Cs2InP2S7 has a 3.24 eV gap.

Take the gap of HgIn2S4 to be approximately 2.0 eV.